- TiAl (P4/mmm): Maximum solid solubility of Si in gamma-TiAl in equilibrium with Ti5Si3: about 0.5 at% of all atoms, independent of annealing temperature from 800 to 1200 °C; Si beyond this forms Ti5Si3: value (lab-measured) 0.5 at% Si